Going from CsPbBr2.4Cl0.6 to KPb2Br5, the energy gap rises from 2.41 eV to 4.12 eV.

Ag5Pb2O6 is a metal, with no energy gap.

Another example is PbGa2GeS6, with an energy gap of 2.37 eV.